Gap
- LiCaAlF6: 12.65 eV
- CePtAl3: 0 eV